| formula | value [eV per unit strain], measured |
|---|---|
| CdSe (P63mc): Exciton deformation potential C2 of wurtzite CdSe: the shift common to the A, B and C exciton energies per unit in-plane strain sum (exx+eyy) at fixed c, tension positive, leaving out the crystal-field term C4 that adds to it for the A exciton | -3.7 |